For NH4H2PO4, E_g = 6.8 eV. C16H24Cl4CuN2 exhibits a band gap of around 2.53 eV. What is the band gap of MoH2Te2O8? It is 3.39 eV. For Cs4HgSe4HO0.5, the band gap is approximately 1.7 eV. Going from C10H4N4S4 to CsH3(SeO3)2, the band gap rises from 2.61 eV to 4.77 eV. For LaH3, E_g = 1.87 eV. What is the band gap of C10H8? It is 5.0 eV. Consider BaTeH2(OF2)2, which has a band gap of 5.9 eV. The band gap of Mn2As4H32S16N8 is 2.31 eV.